formula & method & value [at.% Ti] \\
\hline
Co3W (P63/mmc, polycrystal, 1273 K): Maximum solubility of Ti in hexagonal D019 Co3W at 1273 K (approximate), in at.% of all atoms. Ti takes the place of W: the most Ti-rich D019 phase found was Co75.3Ti15.2W9.5, so about 60% of the W can be replaced with the structure kept & experiment & 15.2 \\